| Crystal | Band gap (eV) |
|---|---|
| Zn0.12Mn0.88Ga2Se4 | 2.65 |
| Pb₂Nb₂Se₄O₁₅ | 3.15 |
| GeS0.15Se0.85 | 1.21 |
| RbTb₂CuSe₄ | 1.62 |